Laboratory data

[experimental] Ce(SiRu)2 (I4/mmm, 300 K): Poisson ratio -(strain along c)/(strain along [100]) for uniaxial stress along [100] at 300 K, from measured elastic constants; positive means c lengthens when [100] is compressed and shortens when it is stretched: value = 0.608 1
[experimental] NaAlSi (P4/nmm, powder, 295 K): Fractional coordinate z of Si (site 2c, Al plane at z = 0) at 0.25 GPa and room temperature (absolute value; lowest point of a compression run): value = 0.20999 1
[experimental] Mg (P63/mmc, 295 K): Room-temperature electrical resistance of Mg at a nominal 100,000 kg/cm2 (9.8 GPa on Bridgman's 1952 scale, which overstates high pressures) divided by that at one atmosphere, R/R0 (a ratio of resistances; below 1 is a fall): value = 0.767 1
[experimental] BeTe (F-43m): Volume of compressed zinc-blende BeTe at the pressure-induced transition to the NiAs structure, as a fraction of its zero-pressure volume (Vt/V0): value = 0.715 1
[experimental] SiC (F-43m, film, 295 K): longitudinal gauge factor along [110] (relative change of resistance per unit of tensile strain parallel to the current) of a p-type single-crystal 3C-SiC film on Si(100), at room temperature: value = 30.3 1
[experimental] TiZrInC (P63/mmc, 211 MAX phase solid solution, hexagonal, 300 K): K'o, Birch-Murnaghan fit: value = 3.8 1
[experimental] InP (F-43m, 295 K): Pressure derivative B0' = dB/dP of the bulk modulus of zinc-blende InP, from a Murnaghan fit to its volume against pressure up to 10.8 GPa at room temperature (with B0 = 76 GPa); positive means stiffening under compression: value = 4 1
[experimental] TiOCl (Pmmn, powder, orthorhombic layered oxyhalide, ambient-pressure phase, 300 K): B' at zero pressure from Murnaghan fit: value = 6.7 1
[experimental] HfO2 (P21/c, powder): Cell volume of monoclinic HfO2 at 8.5 GPa divided by its volume at ambient pressure, V/V0, at room temperature (volume uncertainty 0.7%): value = 0.953 1
[experimental] SiC (F-43m): High-frequency (electronic) dielectric constant of SiC in the wurtzite (2H) structure, field perpendicular to c (the value itself, not a difference from zinc blende): value = 6.51 1
[experimental] TiN (Fm-3m): Pressure derivative of the isothermal bulk modulus, K0' = dK/dP at zero pressure (positive: stiffens under compression), from an equation of state fitted to X-ray volumes up to about 70 GPa and 2500 K, with K0 = 274(4) GPa; uncertainty 0.2: value = 3.9 1
[experimental] MgNi3C (Pm-3m): Pressure derivative of the bulk modulus, B' = dB/dP at zero pressure, from the experimental equation of state (B0 = 184 GPa) measured up to 30 GPa; positive means the cell gets harder to compress: value = 2.9 1
[experimental] Sr2CrReO6 (Fm-3m, film): Tetragonal ratio c/a (out-of-plane over in-plane, 1 for cubic) under 0.9% tensile (001) biaxial strain, in-plane a = 7.876 A: value = 0.991 1
[experimental] Ag (P63/mmc): Axial ratio c/a (uncertainty 0.02; ideal close packing is 1.633) of the metastable hcp Ag-Si phase, with a = 2.87 Å and c = 4.52 Å, seen as a minority phase in melt-quenched Ag with 10 to 25 at.% Si overall; the hcp phase's own Si content was not determined: value = 1.57 1